E_g(Ba0.999Eu0.001ClI) = 6.26 eV.

What is the band gap of BaCo₂Al₉? It has none, as it is a metal.

The valence and conduction bands of Ba₂GaSe₄ are separated by approximately 1.63 eV.

Barium silicide (BaSi₂) is known to have a band gap of about 1.3 eV.

Another example is Sr0.98Ba0.02SnO3, with a band gap of 3.97 eV.

What is the band gap of Ba₂Cd₂Cu₂S₅? It is around 2.21 eV.